Reported measurements

GaSb (F-43m, film, 300 K): decrease of the band gap per 1% of Sb replaced by Bi, up to 5% Bi | measured | value 36 meV per % Bi